LaVSb3 has a band gap of 0 eV. It is a metal.

ScVO4 has a 3.49 eV band gap.

Ga5V2 is a metal, with no band gap.

GeV4S8 (F-43m)'s band gap is about 0.3 eV.

The conduction band of Na3VS4 lies about 2.1 eV above its valence band.

Consider Lu0.5Nd0.5VO4, which has a band gap of around 3.65 eV.